Sr(RuO3)2
Forbidden gap: 0.4 eV

RuS1.96
Forbidden gap: 1.38 eV

Sn7Ru3
Forbidden gap: 0 eV

RuBi3
Forbidden gap: 0 eV

Ru2Zr
Forbidden gap: 0 eV

Ru2Ge3 (high-temperature)
Forbidden gap: 0.34 eV